Table 3. Band gap of some solids
Material	$E_g$ (eV)
SiMo₃	0
NaAl(MoO₄)₂	4.5